The valence and conduction bands of Ba3SiO are separated by about 0.62 eV.

Consider BaMg3SiN4, which has a gap of approximately 4.0 eV.

The accepted value for the gap of Ag2BaSiSe4 is 1.83 eV.

Ba3SiSe5 is known to have a gap of 2.58 eV.